| Crystal | Energy gap (eV) |
|---|---|
| BaCdGeSe4 | 1.77 |
| Fe2Ge2Yb | 0 |
| SrGeOSe2 | 3.16 |
| Y2AlGe3 | 0 |